Ag₂O ($E_g$ = 1.2 eV) is a semiconductor.

With a band gap of around 4.61 eV, GaTaO₄ is a wide-gap material.

Ti0.99Sn0.01O2 ($E_g$ = 3.32 eV) is a wide-gap material.

Consider V₂O₃, which has a band gap of 0.6 eV.

The band gap of CsB₃O₅ is around 7.42 eV.

$E_g$(BiTaO₄) = 2.7 eV.